SrP₂ has a 1.3 eV energy gap.

The energy gap in GeP amounts to around 0.9 eV.

What is the energy gap of NaSnP? It is 0.95 eV.

The energy gap of Rb₂InP₂S₇ is 3.23 eV.

What is the energy gap of KBiP₂S₆? It is about 2.3 eV.

The valence and conduction bands of RuPAs are separated by about 0.8 eV.